The conduction band of IrP2 lies 1.1 eV above its valence band.

AlPO4 ($E_g$ = 8.1 eV) is an insulator.

The valence and conduction bands of LiNiPO4 are separated by 5.1 eV.

OsP2 has a band gap of approximately 1.2 eV.

LiMgP0.83V0.17O4 is a wide-gap material with a band gap of around 3.9 eV.

The accepted value for the band gap of SrZn2P2 is 1.7 eV.